- Zr2Ni (I4/mcm, polycrystal): Bulk superconducting transition temperature from heat capacity with Fe on 30% of the Ni sites of Zr2Ni (undoped Zr2Ni shows no bulk transition above 1.8 K): value (measured) 2.5 K
- FeTe (P63/mmc, nanostructure, 4 nm, (0001) face): Ferromagnetic Curie temperature of a 4 nm thick (0001) flake of hexagonal NiAs-type FeTe, lower than the 220 K of a 30 nm flake: value (measured) 170 K
- LaNbO4 (C2/c, polycrystal): Temperature of the second-order ferroelastic transition from monoclinic fergusonite (below) to tetragonal scheelite (above) with 25% of the Nb replaced by V; approximate, lowered from 770 K in undoped LaNbO4: value (measured) 215 K
- Mn2AlB2 (Cmmm): Curie temperature (lower of two steps, into the ferromagnetic phase) with 64% of the Mn replaced by Fe: value (measured) 110 K
- Ag (Fm-3m, film): Ferromagnetic Curie temperature (approximate) of the metastable single-phase fcc Ag-Fe alloy in which 40 at.% of the Ag is replaced by Fe; it falls as the Fe content is lowered, reaching zero near 5 at.% Fe: value (measured) 550 K
- CeSi2 (I41/amd, film): Approximate temperature of the maximum in the magnetic (Kondo) resistivity of (001)-oriented, not (110), CeSi2 films 2 and 3 unit cells thick (c = 1.39 nm per cell); thinning lowers it from about 100 K in thick films: value (measured) 35 K
- Fe3Si (Fm-3m, polycrystal): Ferromagnetic Curie temperature of Fe1.5Co1.5Si (half of the Fe in Fe3Si replaced by Co), the maximum of the series: value (measured) 1069 K
- TiCoO3 (R-3, polycrystal): Antiferromagnetic ordering (Néel) temperature of CoTiO3 with 70% of the Co replaced by Ni (38 K with no Ni): value (measured) 24 K
- Mn3Sn (P63/mmc, polycrystal): Curie temperature (ferromagnetic to paramagnetic) of Mn1.9Fe1.1Sn, with 36.7% of the Mn replaced by Fe: value (measured) 325 K
- BaMnF4 (Cmc21, powder): Néel temperature of BaMnF4 for three-dimensional antiferromagnetic order, seen as a kink in the magnetisation cooled in 200 Oe: value (measured) 26 K
- BaTiO3 (Amm2): Transition temperature between tetragonal and orthorhombic ferroelectric order (upper limit of the orthorhombic phase) in BaTiO3 with Fe on the Ti site. This is the temperature itself, not a shift; one value is reported for both 0.075 and 0.3 at% Fe crystals, with no undoped value given: value (measured) 281 K
- NiI2 (R-3m, nanostructure, 3 layers): Ordering temperature of the helical antiferromagnetic (multiferroic) phase, TN2, in trilayer NiI2, lowered from 59 K in the bulk: value (measured) 48 K
- VO2 (P42/mnm): Insulator-to-metal transition temperature (monoclinic M2 to rutile, loss of V-V pairing order), onset on heating, with 0.7% of V replaced by Al (nominal); raised from about 340 K in pure VO2: value (measured) 343.5 K
- Mn(BiTe2)2 (R-3m, film, 1 layer): Ordering temperature of a one-septuple-layer MnBi2Te4 flake, ferromagnetic with out-of-plane moments (24.5 K for a 25-layer antiferromagnetic flake): value (measured) 15.2 K
- MnRh (Pm-3m, film, 20 nm): Néel temperature (paramagnetic to antiferromagnetic on cooling, no thermal hysteresis, spin arrangement not determined) of a 20 nm epitaxial CsCl-type Mn50Rh50 film on MgO(001): value (measured) 150 K
- NbSe2 (P63/mmc): Superconducting transition temperature of 2H-NbSe2 with 10% of the Nb replaced by Ta (down from 7.01 K in the undoped crystal): value (measured) 6.21 K
- Mn2Sb2Te5 (P-3m1): Magnetic ordering temperature from DC susceptibility, assigned by the authors as the Neel temperature of A-type antiferromagnetic order (the same group later reassigned it to short-range ferromagnetic order): value (measured) 20 K
- Co4N (Pm-3m): Spin-glass freezing temperature T0 (from the frequency dependence of the ac susceptibility) of antiperovskite SnNCo3, i.e. Co4N with one Co in four replaced by Sn: value (measured) 2.705 K
- BaTiO3 (R3m, polycrystal): Ferroelectric Curie temperature (approximate; the only transition resolved between the rhombohedral ferroelectric and cubic paraelectric phases) with 11% of Ti replaced by Zr (pure BaTiO3 orders at about 404 K): value (measured) 349 K
- RbCdF3 (Pm-3m): Structural transition temperature of RbCdF3 with 50% of the Rb replaced by K: the lowest of five successive transitions: value (measured) 222 K
- Na2Fe2Se2O (I4/mmm, polycrystal): Néel temperature, below which the Fe moments have long-range antiferromagnetic order (two-dimensional short-range correlations persist above): value (measured) 73 K
- NiBr2 (R-3m, film, 1 layer): Magnetic ordering temperature of a single NiBr2 layer on Au(111); the order has in-plane anisotropy and no remanence and is interpreted as noncollinear (bulk NiBr2 orders antiferromagnetically at 52 K): value (measured) 27 K
- FeAgO2 (P63/mmc, powder, orthorhombic setting): Néel temperature of 2H-AgFeO2: on cooling, the paramagnet orders into an incommensurate collinear antiferromagnetic spin-density wave, modulated within the triangular Fe planes (k = (0, q, 0), q ≈ 0.39-0.405, orthorhombic setting), with moments along c: value (measured) 18 K
- Fe3GeTe2 (P63/mmc): Ferromagnetic Curie temperature of Fe3-δGeTe2 with δ = 0.16 Fe vacancies per formula unit: value (measured) 205 K
- FePt3 (Pm-3m): Approximate temperature below which Cu3Au-ordered Fe(PdxPt1-x)3 with x near 0.6 (about 60% of the Pt replaced by Pd) changes on cooling, rapidly but continuously, from a collinear ferromagnet to a canted ferrimagnet whose two Fe sublattices are arranged as in antiferromagnetic FePt3: value (measured) 140 K
- CrSb (P63/mmc, film): Lower bound on the ferromagnetic Curie temperature of CrSb grown in the zinc-blende structure instead of the NiAs type (remanent magnetization persists beyond this temperature): value (measured) 400 K
- Cr2NiO4 (Fd-3m, powder): Temperature at which the transverse Cr moments order antiferromagnetically within the ferrimagnetic state of undoped NiCr2O4 (spinel orthorhombically distorted at this temperature), the reference for Cu substitution on the Ni site, which raises it: value (measured) 24 K
- AlNi3 (Pm-3m, polycrystal): Curie temperature (ferromagnetic, with many antiparallel Mn pairs) of strongly disordered Ni3Al with 80% of the Al replaced by Mn (41.5 K without Mn): value (measured) 205 K
- MnSiN2 (Pna21): Néel temperature of MnSiN2, below which the Mn spins order antiferromagnetically, as measured by Wintenberger and co-workers in 1977: value (measured) 453 K
- NbSe2 (P63/mmc): Superconducting transition temperature of 2H-NbSe1.4S0.6 (30% of Se replaced by S, about 150 ppm Fe), down from 7.2 K without S: value (measured) 4.6 K
- Ni (Fm-3m, polycrystal): Ferromagnetic Curie temperature of pure fcc Ni (no Co, x = 0), the reference for Ni0.5Co0.5, which orders at 1117 K in the same work: value (measured) 628 K
- MnGaCo2 (Fm-3m, polycrystal): Ferromagnetic Curie temperature of Co2MnGa with half of the Co replaced by Rh (CoRhMnGa, L21 with Co and Rh mixed on one site); the temperature itself, not a shift: value (measured) 408 K